The conduction band of LiGaSe₂ lies about 3.57 eV above its valence band.

LiNbO₃ ($E_g$ = 4.0 eV) is a wide-gap material.

LiGaSiS₄ exhibits a band gap of 4.11 eV.

$E_g$(Li₂BaSiSe₄) = 2.47 eV.

LiCdP is known to have a band gap of 1.3 eV.

LiB₃O₅ possesses a band gap of about 7.78 eV.

Consider CsLiMoO₄, which has a band gap of 4.2 eV.

The accepted value for the band gap of LiGa0.55In0.45Te2 is about 1.84 eV.

Li₃PO₄ exhibits a band gap of around 8.0 eV.

LiSrAlF₆ is known to have a band gap of around 10.4 eV.